## Cr3Se4 (C2/m): Néel temperature below which bulk Cr3Se4 passes from paramagnetic to antiferromagnetic order of its Cr spins
Lab-measured results
value: 82 K

## Mn2AlB2 (Cmmm, powder): Approximate temperature below which the long (stacking) axis b expands on cooling, down to about 200 K; the authors attribute the expansion to magnetostriction from antiferromagnetic order
Lab-measured results
value: 390 K

## Fe5SiB2 (I4/mcm, powder): Spin-reorientation temperature (easy-plane ferromagnet below, easy c axis above) of undoped Fe5SiB2 from the anisotropy field against temperature, to within 10 K, the Ge-free reference for replacing Si by Ge
Lab-measured results
value: 190 K

## Na2Mn3Cl8 (R-3m, powder): Mn-Mn exchange Jc between adjacent kagome layers, fitted to measured data; H = -sum over pairs (each once) of J Si.Sj plus a fixed dipolar term, spin length sqrt(S(S+1)) with S = 5/2, negative is antiferromagnetic
Lab-measured results
value: -0.06 K

## Mn5Si3 (P63/mcm, polycrystal): Néel temperature (paramagnetic to collinear antiferromagnetic) of undoped Mn5Si3, the reference for the Fe-substituted series
Lab-measured results
value: 100 K

## Mn3Sn (P63/mmc, powder): Approximate temperature below which the commensurate inverse-triangular antiferromagnetic order turns incommensurate (helical/spin-density-wave type) on cooling, in Mn3.05Sn0.95 under 1.5 GPa hydrostatic pressure; at ambient pressure this sample stays commensurate below its Neel temperature of about 420 K
Lab-measured results
value: 175 K

## BaTiO3 (P4mm): Ferroelectric Curie temperature (tetragonal to cubic, on heating) with 5% of Ba replaced by Pb, up from 399 K for pure BaTiO3 in the same study
Lab-measured results
value: 430 K

## Sm2MnNiO6 (P21/c, polycrystal): Ferromagnetic Curie temperature of the Ni-Mn sublattice with 11.8% Ni/Mn antisite disorder (Ni on Mn sites paired with Mn on Ni sites, by neutron diffraction); down from 159.6 K at 3.8%
Lab-measured results
value: 156.6 K

## CeIn5Rh (P4/mmm): Néel temperature of the commensurate (1/2, 1/2, 1/2) antiferromagnetic order with 40% of Rh replaced by Co (3.8 K, incommensurate, undoped)
Lab-measured results
value: 3.1 K

## MnNi (Pm-3m, polycrystal): Martensite start temperature Ms (cubic B2 to tetragonal L1_0 on cooling) of undoped Ni50Mn50, the reference for the series in which Al replaces Mn and lowers it
Lab-measured results
value: 970 K

## Nb3Sn (Pm-3n): Superconducting transition temperature of Nb3Sn with 30% of the Sn replaced by Pb (Nb3Sn0.7Pb0.3), against 18.0 K without Pb in the same series
Lab-measured results
value: 18.1 K

## Fe3GeTe2 (P63/mmc, film, 1 layer): Approximate ferromagnetic Curie temperature of a one-layer epitaxial Fe3GeTe2 film, about 100 K below that of a ten-layer film (temperature sampled in 25 K steps)
Lab-measured results
value: 75 K

## Nb3Pt (Pm-3n): Superconducting transition temperature of A15 Nb3Pt0.3Au0.7, that is Nb3Pt with 70% of its Pt replaced by Au (the temperature itself, not a shift; fully substituted Nb3Au has 10.5 K in the same source)
Lab-measured results
value: 12.5 K

## Sr (Fm-3m): Temperature at which Sr changes from fcc (stable below) to bcc (stable above) at ambient pressure, from enthalpy measurements (uncertainty 4 K)
Lab-measured results
value: 816 K

## TaSe2 (P63/mmc, 3-layer polytype): Charge-density-wave ordering temperature of TaSe2 after the change from 2H to 3R stacking, at ambient pressure (absolute, approximate value)
Lab-measured results
value: 100 K

## SrHfO3 (Pnma): Temperature of the octahedral tilt transition of SrHfO3 from orthorhombic Pnma (below) to orthorhombic Cmcm (above)
Lab-measured results
value: 670 K